Bandgap
- CsCu5S3: 1.41 eV
- La4FeSb2S10: 1.0 eV
- Tl2GeS3: 2.3 eV
- Pu3S4: 0.5 eV
- Nd4InSbS9: 2.12 eV
- MnGa2S4: 3.47 eV
- UPS: 0 eV
- PbGa4S7: 3.08 eV
- S: 2.6 eV
- ZnSc2S4: 2.1 eV